AGSe is known to have a bandgap of approximately 1.8 eV.

Tl2Ge2Se5 has a 2.0 eV bandgap.

Tin(II) selenide (SnSe) and MgSrSnSe4 have bandgaps of 0.9 and 1.8 eV, respectively.

The accepted value for the bandgap of Cd0.45Mg0.55Se is 2.82 eV.

Consider Cd0.37Zn0.63Se, which has a bandgap of 2.23 eV.